Reported measurements

According to lab measurements, EuFe1.75Ru0.25As2 (I4/mmm) has a unit cell of a = 3.941 Å, c = 11.985 Å.
According to lab measurements, HoInAu2 (Fm-3m) has a unit cell of a = 6.87 Å.
According to lab measurements, Mn2Al4Si5O18 (Cccm) has a unit cell of a = 9.764 Å, b = 17.128 Å, c = 9.147 Å, 13.19 Å³ per atom.
In the laboratory, Tb2Ti2O7 (Fd-3m, cubic pyrochlore, 289 K) shows a unit cell of a = 10.152 Å.
In the laboratory, Cr2(CN2)3 (R-3c, powder, 220 K) shows a unit cell of a = 5.478 Å, c = 28.007 Å.
In the laboratory, MgHo2Se4 (Fd-3m, powder, normal spinel) shows a unit cell of a = 11.551 Å.
According to lab measurements, KSmPdO3 (C2/m, 294 K) has a unit cell of a = 13.101 Å, b = 3.928 Å, c = 7.34 Å.
According to lab measurements, Na3Li3Al2F12 (Ia-3d) has a unit cell of a = 12.097 Å, 11.06 Å³ per atom.
In the laboratory, Tb2Be2SiO7 (P-421m, powder, 295 K) shows a unit cell of c = 4.78 Å.
In the laboratory, ErPaO4 (Fm-3m) shows a unit cell of a = 5.355 Å.
In the laboratory, GaH13C3S2NO10 (P-1, 110 K) shows a unit cell of 8.61 Å³ per atom.
In the laboratory, Ba6Tm2Ti4O17 (P63/mmc, powder, 12-layer hexagonal perovskite, 300 K) shows a unit cell of a = 5.921 Å.
According to lab measurements, Ce0.83La0.17O1.915 (Fm-3m) has a unit cell of a = 5.458 Å.
In the laboratory, K2ZnSi4O10 (P212121) shows a unit cell of a = 7.067 Å, b = 10.067 Å, c = 14.047 Å, 14.70 Å³ per atom.
In the laboratory, LiAlSi2O6 (C2/c, 298 K) shows a unit cell of 9.76 Å³ per atom.
According to lab measurements, USi2Ru2 (I4/mmm) has a unit cell of a = 4.124 Å, c = 9.582 Å, 16.30 Å³ per atom.
In the laboratory, Ti0.95Zr0.05NiSn (F-43m, half-Heusler) shows a unit cell of a = 5.95 Å.
In the laboratory, ScCuS2 (P3m1) shows a unit cell of a = 3.733 Å, c = 6.098 Å.
In the laboratory, KNb4O5F (P4/mmm) shows a unit cell of a = 4.155 Å, c = 8.377 Å, 13.15 Å³ per atom.
According to lab measurements, CoV2O6 (C2/m, powder, 295 K) has a unit cell of a = 9.254 Å, b = 3.505 Å, c = 6.621 Å.
According to lab measurements, KBiF6 (Ia-3) has a unit cell of a = 10.34 Å, 17.27 Å³ per atom.
According to lab measurements, MnCoCuSn (Fm-3m) has a unit cell of a = 6.083 Å.
According to lab measurements, KRh2As2 (I4/mmm) has a unit cell of c = 13.267 Å.
According to lab measurements, C9Fe3O9Te2 (P-1) has a unit cell of c = 13.143 Å.